MgO (Fm-3m, 300 K) was studied experimentally, and its thermal conductivity equals 53 W/(m K).
As measured, EuTiO3 (Pm-3m, 300 K) is found to have a thermal conductivity of 9 W/(m K).
As measured, GaSb (F-43m, 300 K) is found to have a thermal conductivity of 40 W/(m K).
LaCuSeO (P4/nmm, polycrystal, 84% dense, 295 K) was studied experimentally, and its thermal conductivity equals 2.1 W/(m K).
Tb3Al1.5Ga3.5O12 (Ia-3d, 323 K) was studied experimentally, and its thermal conductivity equals 3.42 W/(m K).
BaGa4Se7 (Pc, along c, 298 K) was studied experimentally, and its thermal conductivity equals 0.56 W/(m K).
As measured, Y0.99Sc0.01VO4 (I41/amd, in the basal plane, 300 K) is found to have a thermal conductivity of 9.8 W/(m K).
As measured, CsPbI3 (Pnma, nanostructure, along b, 295 K) is found to have a thermal conductivity of 0.45 W/(m K).